The gap is 0.5 eV for Pu₃S₄ and 2.07 eV for RbSnAsS₅.